What is the band gap of UPt4Au? It has none, as it is a metal.

NaAu(IO3)4 (E_g = 2.6 eV) is a semiconductor.

AuTh2 is a metal (E_g = 0 eV).

It takes 1.6 eV to lift an electron across the band gap of Cs2Au2Br6.

The band gap of AuSn is 0 eV, as it is metallic.

The band gap of Rb3AuP2Se8 is 2.22 eV.